The band gap in TbV2BiO8 amounts to 2.62 eV.

VC is a metal, with no band gap.

What is the band gap of BaTa2V2O11? It is approximately 2.36 eV.

Take the band gap of Ti0.875V0.125O2 to be 2.59 eV.

PbTa2V2O11 possesses a band gap of approximately 2.24 eV.

The accepted value for the band gap of ScV0.2P0.8O4 is approximately 4.18 eV.

How wide is the band gap in Na3VS4? It's approximately 2.1 eV.

V5Si3 is a metal (Eg = 0 eV).

Take the band gap of FeVO4 to be about 2.1 eV.

For Ti0.993V0.007O2, Eg = 3.18 eV.